UPd₂Al₃ is metallic, so its band gap is 0 eV.

YAl₂Si₂ is metallic, so its band gap is 0 eV.

Pd₂HfAl is a metal (E_g = 0 eV).

The accepted value for the band gap of silver aluminium selenide is 2.55 eV.

AlNb₂ has a band gap of 0 eV. It is a metal.

The band gap of lithium aluminum selenide is about 3.6 eV.

The band gap in Cu1.1Al0.9Se1.9 amounts to about 2.61 eV.

Al₂SiO₅'s band gap is approximately 9.4 eV.

It takes 2.84 eV to lift an electron across the band gap of CuAl0.5Ga0.5O2.

Triiron aluminide is a metallic conductor, and has no band gap.